Table 2. Band gap of some solids
Material	$E_g$ (eV)
LaRu₂Si₂	0
Al₂Ru	0.3
LaRu₄P₁₂	0
BiRu	0